| Material | E_g (eV) |
|---|---|
| Ba3SiSe5 | 2.58 |
| BaBi2Nb2O9 | 3.3 |
| BaZrO3 | 5.3 |
| BaAu2S2 | 2.49 |
| Ba2YNbO6 | 3.8 |
| Ba4Hf1.056Zr2.944S12 | 1.88 |